Values from experiment

Cu3(PO4)2 (P-1, polycrystal) by measurement -> static permittivity 7.33
LiF (Fm-3m) by measurement -> static permittivity 9.01
Si2N2O (Cmc21) by measurement -> static permittivity 6.17
PbWO4 (I41/a, in the basal plane, 297.5 K) by measurement -> static permittivity 23.6
Na0.5Bi0.5WO4 (I41/a, ceramic, tetragonal scheelite) by measurement -> static permittivity 25.7
BaMoO4 (I41/a) by measurement -> static permittivity 9.84
BN (P63/mmc, monolayer, hexagonal monolayer, along c) by measurement -> static permittivity 3.62
Mg2Si (Fm-3m, 300 K) by measurement -> static permittivity 20
CdGeAs2 (I-42d) by measurement -> static permittivity 15.4
Ag2MoO4 (Fd-3m, polycrystal) by measurement -> static permittivity 8.1
BiFeO3 (R3c, rhombohedrally distorted perovskite, in the basal plane, 300 K) by measurement -> static permittivity 55
BiVO4 (C2/c, polycrystal) by measurement -> static permittivity 68
SiO2 (P3221, in the basal plane, at 1 kHz, at 300 K, by the method of substitution, on a single crystal) by measurement -> static permittivity 4.52
Cu(BiO2)2 (P4/ncc, in the basal plane) by measurement -> static permittivity 18
TiO2 (P42/mnm, along c, 300 K) by measurement -> static permittivity 170
Ca4LaB3O10 (Cm, along b) by measurement -> static permittivity 14.3
LuTaO4 (P2/c, ceramic, M'-type fergusonite, P2/a, 300 K) by measurement -> static permittivity 16.2
SnS (Pnma, film, herzenbergite (orthorhombic), 300 K) by measurement -> static permittivity 29
Ca3TaGa1.5Al1.5Si2O14 (P321, along c, 295 K) by measurement -> static permittivity 17.73
Li2TiGeO5 (P4/nmm, powder) by measurement -> static permittivity 9.43
LiNbZnO4 (P4322, powder) by measurement -> static permittivity 14.6
Nd3Ga5O12 (Ia-3d) by measurement -> static permittivity 12.59
Se (P21/c) by measurement -> static permittivity 7.73
TeO2 (P41212, along c, 4 K) by measurement -> static permittivity 25.75
SnS2 (P-3m1, in the basal plane) by measurement -> static permittivity 17.8
Y2O3 (Ia-3, film, cubic (fcc), polycrystalline) by measurement -> static permittivity 13.9
Pb0.67Cd0.33F2 (Fm-3m) by measurement -> static permittivity 23
CaCO3 (R-3c, along c) by measurement -> static permittivity 8.31
Ga2O3 (R-3c, film, alpha, corundum, in the basal plane, 300 K) by measurement -> static permittivity 12.14
Mg0.8Cu0.2Al2O4 (Fd-3m) by measurement -> static permittivity 8.29
Ba5Si8O21 (C2/c, polycrystal, 92.6% dense) by measurement -> static permittivity 7.3
MgSiN2 (Pna21, powder) by measurement -> static permittivity 9.5